SmOCl is a wide-gap material whose energy gap is 4.74 eV.

The energy gap in Sm4Se3O4 amounts to about 1.9 eV.

YAl2Si2 is a metal (E_g = 0 eV).

Cu2.03Zn1.04Ge0.66Si0.31Se4 has an energy gap of 1.47 eV.

Nb3Si is a metal, with no energy gap.

Ce5Si3 is a metallic conductor, and has no energy gap.

CeRuSiH is a metallic conductor, and has no energy gap.

The energy gap in Sr3MgSi2O8 amounts to 5.96 eV.

E_g(ReSi2) = 0.13 eV.

LaIr2Si2 has an energy gap of 0 eV. It is a metal.